The band gap in Cd0.99Be0.01Te amounts to 1.53 eV. CdSb is characterized by a band gap of about 0.45 eV. It takes about 1.55 eV to lift an electron across the band gap of CdSiAs2. The band gap in Cd0.2995Hg0.7005Te amounts to 0.23 eV. Cd4SiS6 has a band gap of approximately 2.75 eV. Take the band gap of CdCl2 to be approximately 6.4 eV.